Laboratory data

| formula | value [A per at% Cr], experimental |
|---|---|
| Cu (Fm-3m): Increase of the cubic lattice constant of Cu per at% of dissolved Cr, up to about 4-5 at% (positive = expansion; mean of two earlier measurements, 0.0023 and 0.0025) | 0.0024 |